Another example is CsSnCl2.7Br0.3, with a bandgap of 2.71 eV.

$E_g$(Ge0.914Sn0.086) = 0.59 eV.

Ce₃Sn is a metal ($E_g$ = 0 eV).

Cu₂CdSnSe₄ ($E_g$ = 0.94 eV) is a semiconductor.